| Crystal | E_g (eV) |
|---|---|
| Ba0.6Sr0.4TiO3 | 3.1 |
| Sr₅Nb₄O₁₅ | 4.04 |
| SrEr₂S₄ | 3.54 |
| SrCuSF | 3.1 |
| MgSrSnSe₄ | 1.8 |
| Li₂SrSiS₄ | 3.94 |